{"formula": "Pd (Fm-3m): Relative increase of the lattice constant of fcc Pd per unit B/Pd atomic ratio of interstitial boron (linear up to B/Pd = 0.23, extrapolated to one B per Pd; positive means expansion)", "source": "lab-measured", "value [% per unit B/Pd ratio]": 17}